- Ba0.42Sr0.58Si2 (Pnma, diffuse reflectance): band gap (experimental) 1.17 eV
- Fe2Mo3O8 (P63mc, ellipsometry, 300 K): band gap (experimental) 1.08 eV